The conduction band of aluminum hydride (AlH3) lies about 3.72 eV above its valence band.

Ca5As2(NH)2 has a band gap of 2.01 eV.

Cu6Si6O24H12 has a 3.8 eV band gap.

For VH0.5, the band gap is zero.

How wide is the band gap in C14H10? It's 3.9 eV.

Zinc hydroxyfluoride exhibits a band gap of 3.6 eV.

The valence and conduction bands of Cs4HgSe4HO0.5 are separated by approximately 1.7 eV.

Lanthanum dihydride (LaH2) is metallic, so its band gap is 0 eV.

Naphthalene (C10H8) (Eg = 5.0 eV) is a wide-gap material.

Another example is C28H20F4N6, with a band gap of 0.81 eV.